Laboratory data

composition, source, value [1e-3 A^2]
"CoSi (P213): EXAFS Debye-Waller factor (mean-square spread of the distance, thermal plus static) of the first-shell Co-Si pair at room temperature with 5% of the Si in CoSi replaced by Ge; absolute value, +/-0.5, against 5.9 in pure CoSi", measured, 6.5
"CoSi (P213): EXAFS Debye-Waller factor (mean-square spread of the distance, thermal plus static) of the first-shell Co-Si pair at room temperature with 2% of the Si in CoSi replaced by Ge; absolute value, +/-0.5, against 5.9 in pure CoSi", measured, 6
"CoSi (P213): EXAFS Debye-Waller factor (mean-square spread of the distance, thermal plus static) of the first-shell Co-Si pair at room temperature with 10% of the Si in CoSi replaced by Ge; absolute value, +/-0.3, against 5.9 in pure CoSi", measured, 6.3